[experimental] CuRh2O4 (I41/amd, powder, tetragonally distorted spinel, for Cu, 4 K): ordered moment = 0.56 μB
[experimental] K2FeCu3S4 (I4/mmm, powder, tetragonal ThCr2Si2 type, for Fe, 1.7 K): ordered moment = 3.1 μB
[experimental] PrMnSi2 (Cmcm, powder, for Mn, 2 K): ordered moment = 2.4 μB
[experimental] CeAgAs2 (Pbcm, powder, orthorhombic HfCuSi2 derivative, for Ce): ordered moment = 1 μB